| Compound | Eg (eV) |
|---|---|
| BaZnGeSe₄ | 2.46 |
| Hg₂GeSe₄ | 1.17 |
| LiInSe₂ | 2.86 |
| Cu₃SbSe₄ | 0.31 |
| CuSeTe | 0 |
| Ga2Se0.3Te2.7 | 1.15 |